MnZnTe2 ($E_g$ = 2.0 eV) is a semiconductor.

With a band gap of 1.08 eV, PbIn6Te10 is a semiconductor.

Manganese(II) telluride (MnTe) has a band gap of around 1.3 eV.

Take the band gap of lithium indium ditelluride (LiInTe2) to be 1.5 eV.

For bismuth tellurobromide, the band gap is 0.62 eV.

Cadmium(II) telluride (CdTe) possesses a band gap of 1.48 eV.